Cd4HgTe5
Band gap: 1.05 eV

Cd3As1.32P0.68
Band gap: 0.23 eV

cadmium selenide (CdSe)
Band gap: 1.74 eV

Zn0.92Cd0.08Se
Band gap: 2.61 eV